As measured, CuH6C6N5 (Pmmn, 100 K) is found to have a unit cell of a = 7.522 Å, b = 10.531 Å, c = 5.538 Å, 12.19 Å³ per atom.
TcSi (P213) was studied experimentally, and its unit cell equals a = 4.755 Å.
AgC4N3 (Ima2, 100 K) was studied experimentally, and its unit cell equals a = 8.064 Å, b = 9.777 Å, c = 6.279 Å.
As measured, SrFe3P3O13 (P21/m) is found to have a unit cell of 12.16 Å³ per atom.